niobium diboride (NbB₂)
Forbidden gap: 0 eV

Ba0.5Sr0.5Nb2O6
Forbidden gap: 3.4 eV

niobium monoxide (NbO)
Forbidden gap: 0 eV

Nb₃Ag
Forbidden gap: 0 eV

Os₂Nb
Forbidden gap: 0 eV

Hg₂Nb₂O₇
Forbidden gap: 1.8 eV

Pb₂NbO₂(SeO₃)₂Cl
Forbidden gap: 3.67 eV

Nb₂PdSe₅
Forbidden gap: 0 eV

niobium diarsenide
Forbidden gap: 0 eV

GaNb₄Se₈
Forbidden gap: 0.12 eV